Sulphur (S) exhibits a bandgap of approximately 2.6 eV.

It takes 3.74 eV to lift an electron across the bandgap of lithium hexathiohypodiphosphate.